Ir0.33Rh0.67 (Fm-3m) by measurement -> unit cell a = 3.81 Å
NdSF (P4/nmm, 293 K) by measurement -> unit cell a = 3.939 Å, c = 6.916 Å